- La0.99Sr0.01GaO3 (Pnma): unit cell (experimental) a = 5.49 Å
- CaC6ON2H6Cl2 (Pc, 293 K): unit cell (experimental) 13.5 Å³ per atom
- Nb3.82Ge0.18 (Pm-3n): unit cell (experimental) a = 5.23 Å
- NiC8H12N4O2B2F8 (I4/mcm, powder, tetragonal, 10 K): unit cell (experimental) a = 9.89 Å, c = 14.66 Å
- GdIr2 (Fd-3m): unit cell (experimental) a = 7.55 Å, 17.9 Å³ per atom
- CaAl2Si3H6O13 (Cc): unit cell (experimental) 11.5 Å³ per atom
- KBiO2 (C2/c): unit cell (experimental) 18.9 Å³ per atom
- CeCoIn5 (P4/mmm): unit cell (experimental) a = 4.62 Å, c = 7.56 Å
- Li2CuO2 (Immm, powder, 295 K): unit cell (experimental) a = 3.66 Å, b = 2.86 Å, c = 9.39 Å
- Ca0.68Y0.32F2.32 (Fm-3m, 293 K): unit cell (experimental) a = 5.53 Å
- HoGe2Pd2 (I4/mmm): unit cell (experimental) a = 4.21 Å, c = 10.02 Å, 17.8 Å³ per atom
- Ca0.35Fe0.65O (Fm-3m): unit cell (experimental) a = 4.47 Å
- LaNi2 (Fd-3m): unit cell (experimental) a = 7.26 Å, 16.0 Å³ per atom
- Sr2VO4 (I4/mmm, ceramic, tetragonal K2NiF4-type): unit cell (experimental) a = 3.83 Å, c = 12.56 Å
- C12Br10O (P-1, 100 K): unit cell (experimental) 20.6 Å³ per atom
- YBiO3 (Fm-3m, powder, defective fluorite-type cubic): unit cell (experimental) a = 5.42 Å
- C3HN (P21, 173 K): unit cell (experimental) 13.4 Å³ per atom
- C5H9AlNO6 (C2, 210 K): unit cell (experimental) 8.4 Å³ per atom
- BaCeC2O6F (P-3c1): unit cell (experimental) a = 7.24 Å, c = 18.19 Å, 12.5 Å³ per atom
- Ba3Ge4 (P42/mnm): unit cell (experimental) a = 8.62 Å, c = 12.03 Å, 31.9 Å³ per atom
- SiO2 (Cm, powder, 298 K): unit cell (experimental) a = 10.33 Å, b = 15.01 Å, c = 8.86 Å
- CeNi4.25Ga0.75 (P6/mmm): unit cell (experimental) a = 4.93 Å, c = 4.07 Å
- HoH2 (Fm-3m): unit cell (experimental) a = 5.17 Å
- Zn0.85Mn2.15O4 (I41/amd, tetragonal spinel): unit cell (experimental) a = 5.76 Å, c = 9.27 Å